| Crystal | Energy gap (eV) |
|---|---|
| CaMg₂AlN₃ | 3.54 |
| Cd0.56Mg0.44Se | 2.7 |
| Mg(ScSe₂)₂ | 2.3 |
| MgYb₂S₄ | 2.5 |
| CaMg₂N₂ | 3.2 |
| Mg(ScS₂)₂ | 3.0 |
| Mg2Ge0.6Si0.4 | 0.75 |
| MnZn(GeN₂)₂ | 2.6 |
| Mn₃Si | 0 |
| NiMn | 0 |